Measured properties

Q: What unit cell has been measured for RuPbO3 (Pnma, powder, 290 K)?
A: a = 5.563 Å, b = 7.865 Å, c = 5.614 Å.

Q: What unit cell has been measured for SrV10O15 (Cmce)?
A: a = 11.574 Å, b = 9.915 Å, c = 9.324 Å, 10.29 Å³ per atom.

Q: What unit cell has been measured for Be2BO3F (C2/c)?
A: 10.13 Å³ per atom.

Task: give the experimental result for MnSbSe2Br (Pnma).
Answer: unit cell a = 10.005 Å, b = 3.972 Å, c = 12.871 Å, 25.57 Å³ per atom

Q: What unit cell has been measured for NdCo4Ga (P6/mmm, 295 K)?
A: a = 5.072 Å, c = 4.023 Å.

Q: What unit cell has been measured for FeH5C2SN2O2 (P21/c, 100 K)?
A: 11.78 Å³ per atom.

Task: give the experimental result for NaFeO2 (R-3m, powder, O3-type layered, hexagonal setting).
Answer: unit cell a = 3.022 Å, c = 16.074 Å

Q: What unit cell has been measured for KCuTe (P63/mmc)?
A: c = 9.95 Å.